AgFeSe2 has a gap of about 0.23 eV.

AgInSnSe4 exhibits a gap of around 0.94 eV.

BaHgSe2 is a semiconductor whose gap is approximately 1.56 eV.

Fe0.17ZrSe2 is a narrow-gap material whose gap is about 0.43 eV.

La3Se4Cl is a semiconductor whose gap is around 1.75 eV.

The gap in GaSe0.7Te0.3 amounts to 1.79 eV.

SnMo6S6Se2 is a metal, with no gap.

For Rb3Cu8Se6, the gap is zero.

E_g(Li2BaGeSe4) = 2.4 eV.

Thallium selenide iodide is a semiconductor. Its gap is around 1.86 eV.